| Compound | Bandgap (eV) |
|---|---|
| Hg3Zr | 0 |
| Zr5Re24 | 0 |
| ZrNb6 | 0 |
| BaHf0.54Zr0.46S3 | 1.94 |